Cs2FeP2Se6 is a semiconductor. Its band gap is 2.02 eV. For SrZn2P2, the band gap is 1.7 eV. Lanthanum phosphate ($E_g$ = 8.7 eV) is an insulator. What is the band gap of lanthanum cobalt phosphide oxide? It has none, as it is a metal. The conduction band of Zn3(PS4)2 lies about 3.3 eV above its valence band. With a band gap of about 3.6 eV, SrTi(PO4)2 is a wide-gap material.